Table 9. Band gap of some solids
Material	Eg (eV)
LaS	0
Ba8Sn4S15	2.31
Rb4GeP4S12	3.0
BPS4	3.3
Cu0.88Ga0.815Ge0.17S2	2.15
CaGa2S4	4.2